Sr3SiO has a 0.84 eV forbidden gap.

Another example is tristrontium magnesium disilicate (Sr3MgSi2O8), with a forbidden gap of 5.96 eV.